Table 4. Band gap of some solids
Material	$E_g$ (eV)
Cd0.37Zn0.63Se	2.23
Zn3GaInS6	3.26